## CdS (Fm-3m): Mean volume compressibility -(1/V) dV/dP of rock-salt CdS between 40 and 60 kbar at room temperature (positive: the volume shrinks as pressure rises)
Experimental results
value: 9.5 1e-4 1/kbar

## MnV2O4 (Fd-3m, polycrystal): volume compressibility, -d(ln V)/dP
Experimental results
value: 5.88 1e-4 1/kbar

## ZrFe2 (Fd-3m, polycrystal, 4.2 K): Relative change of the magnetisation per unit mass of ZrFe2 with hydrostatic pressure, d ln(sigma)/dP, at 4.2 K near zero pressure (uncertainty 0.3e-4 per kbar); negative means that compression lowers the moment
Experimental results
value: -6.3 1e-4 1/kbar

## CdS (Fm-3m): Mean volume compressibility -(1/V) dV/dP of rock-salt CdS between 20 and 90 kbar (positive: the volume shrinks as pressure rises)
Experimental results
value: 9.2 1e-4 1/kbar